BiZn₂VO₆ is a semiconductor. Its bandgap is 2.4 eV.

ThSeO has a 1.65 eV bandgap.

For LiNb0.3Ta0.7O3, the bandgap is 4.09 eV.

It takes approximately 6.69 eV to lift an electron across the bandgap of Y₂SiO₅.